With a band gap of around 8.3 eV, barium fluorobromide is an insulator. BaZnSnSe4 possesses a band gap of about 1.88 eV. With a band gap of about 3.2 eV, barium nickel tungstate is a wide-gap material. For barium yttrium niobate, the band gap is approximately 3.8 eV. The band gap of Ba4Hf1.056Zr2.944S12 is around 1.88 eV. For BBN, the band gap is 3.3 eV. For CuBaSiTe3, the band gap is around 1.65 eV. It takes 3.21 eV to lift an electron across the band gap of BaSr2Sc2Cu2S2O5. Ba1.764H2.529I possesses a band gap of around 3.1 eV. For Ba5In4Bi5, the band gap is zero.